Laboratory data

When Nd2NaRuO6 (P21/c, powder, monoclinic double perovskite, P21/n setting, 4 K) is measured, the unit cell is a = 5.481 Å, b = 5.902 Å, c = 7.873 Å.
Researchers measured ReH7C3S2O (P21/c, 173 K) and found that its unit cell is 11.63 Å³ per atom.
When LaAgSO (P4/nmm) is measured, the unit cell is a = 4.05 Å, c = 9.039 Å, 18.53 Å³ per atom.
Researchers measured OsOF5 (Pnma) and found that its unit cell is a = 9.54 Å, b = 8.669 Å, c = 5.019 Å, 14.82 Å³ per atom.
When H3IrC3I2O2 (P-1, 293 K) is measured, the unit cell is 18.37 Å³ per atom.
Researchers measured Rh2.04Mn1.12Sb0.88 (I4/mmm, film, 200 nm) and found that its unit cell is c = 6.983 Å.
Researchers measured BaFe2S3 (Cmcm, powder, orthorhombic ladder structure, 295 K) and found that its unit cell is a = 8.787 Å, b = 11.225 Å, c = 5.288 Å.
When CaSi2Au2 (I4/mmm) is measured, the unit cell is a = 4.32 Å, c = 10.02 Å, 18.70 Å³ per atom.
Researchers measured C (P63/mmc, monolayer, graphene) and found that its unit cell is a = 2.43 Å.
Researchers measured Zn1.925Ti0.85Ta0.15O4 (P4322) and found that its unit cell is a = 6.023 Å, c = 8.424 Å.
Researchers measured Sr2FeTaO6 (Pnma, 280 K) and found that its unit cell is b = 7.927 Å.
When Mn2VGa (Fm-3m, polycrystal, 295 K) is measured, the unit cell is a = 5.895 Å.
When Dy2FeAl4Ge2 (I4/mmm, polycrystal) is measured, the unit cell is a = 4.131 Å.
Researchers measured CuInTe2 (I-42d, film) and found that its unit cell is a = 6.192 Å, c = 12.354 Å.
Researchers measured C4SBr4 (Pca21, 200 K) and found that its unit cell is a = 12.652 Å, b = 4.037 Å, c = 16.346 Å, 23.19 Å³ per atom.
Researchers measured Rb2TaCuSe4 (Fddd) and found that its unit cell is b = 13.924 Å.
When Sr2InNbO6 (P21/c, powder) is measured, the unit cell is a = 5.733 Å, b = 5.748 Å.
Researchers measured CaP2H8C4O10 (P2/c, 85 K) and found that its unit cell is 10.13 Å³ per atom.
When BaCINO (Cmcm, powder, 298 K) is measured, the unit cell is a = 5.693 Å, b = 13.194 Å, c = 6.65 Å.
When YTl5Cu2N12O24 (Pn-3) is measured, the unit cell is a = 10.7 Å, 13.92 Å³ per atom.
When Ca7Ge6 (Pnma) is measured, the unit cell is a = 7.375 Å, b = 22.362 Å, c = 8.12 Å, 25.75 Å³ per atom.
Researchers measured HC3S3Cl (P21/c, 295 K) and found that its unit cell is 18.71 Å³ per atom.
Researchers measured KMnAs (P4/nmm, powder, 14 K) and found that its unit cell is c = 7.779 Å.
When Ca0.9988Sr0.0012CO3 (Pnma) is measured, the unit cell is b = 4.962 Å.
Researchers measured H5C6BrN2 (P21/c, 173 K) and found that its unit cell is 12.28 Å³ per atom.
Researchers measured MnSnPt (F-43m, polycrystal) and found that its unit cell is a = 6.264 Å.
Researchers measured Li2Si2O5 (Ccc2, 293 K) and found that its unit cell is a = 5.807 Å, b = 14.582 Å, c = 4.773 Å, 11.23 Å³ per atom.
Researchers measured YBa2Cu3.97Li0.03O8 (Cmmm) and found that its unit cell is c = 3.844 Å.
When YPt2Al3 (Cmmm, orthorhombic YPt2Al3-type) is measured, the unit cell is a = 10.807 Å, b = 18.72 Å, c = 4.13 Å.
When FeBiO3 (R3c, nanostructure) is measured, the unit cell is a = 5.585 Å, c = 13.88 Å.
When GdSi2Au2 (I4/mmm) is measured, the unit cell is a = 4.243 Å, c = 10.165 Å, 18.30 Å³ per atom.
When SiC4N4H10 (P21, 133 K) is measured, the unit cell is 10.52 Å³ per atom.